Bi2O2(OH)(NO3)
Energy gap: 3.24 eV

BeGeN2
Energy gap: 4.9 eV

Sn3N4
Energy gap: 1.55 eV

SrSiN2
Energy gap: 4.2 eV